| composition | value [GPa], experimental |
|---|---|
| Ge2Sb2Te5 (P-3m1, powder): Approximate pressure at which initially trigonal Ge2Sb2Te5 becomes body-centred cubic under rising hydrostatic pressure; it stays crystalline, passes through an intermediate orthorhombic phase first, and returns to the trigonal structure on release | 30 |